Experimental results

- SrCuSb (P63/mmc, polycrystal, 295 K): longitudinal speed of sound (measured) 4.2 km/s
- La2Zr2O7 (Fd-3m, polycrystal, 98.75% dense): longitudinal speed of sound (measured) 6.4 km/s
- Mg2SiO4 (Imma): longitudinal speed of sound (measured) 9.7 km/s
- Eu2ZnSb2 (P63/mmc, polycrystal): longitudinal speed of sound (measured) 3.4 km/s
- TiO2 (P42/mnm): longitudinal speed of sound (measured) 9.3 km/s
- SiO2 (P3121, 295 K): longitudinal speed of sound (measured) 6 km/s
- Fe2SiO4 (Fd-3m, polycrystal): longitudinal speed of sound (measured) 8.1 km/s
- Ti3GeC2 (P63/mmc, polycrystal, 96% dense): longitudinal speed of sound (measured) 8.2 km/s